The energy gap is 7.0 eV for ZnF₂, 2.2 eV for ZnRh₂O₄, 2.32 eV for Zn0.88Mn0.12Te, 1.9 eV for PrZnAsO, 2.82 eV for Zn0.9Ga0.1N0.1O0.9 and 0 eV for ZnAg.